Consider Rb3Sb2Br9, which has a gap of around 2.48 eV.

Sr3SbN is a semiconductor with a gap of 1.15 eV.

The gap in chromium antimony triselenide (CrSbSe3) amounts to around 0.7 eV.

Take the gap of Ba2GdSbO6 to be 4.46 eV.

Consider Ga0.877In0.123As0.112Sb0.888, which has a gap of about 0.58 eV.

The valence and conduction bands of sodium antimonate (NaSbO3) are separated by 3.6 eV.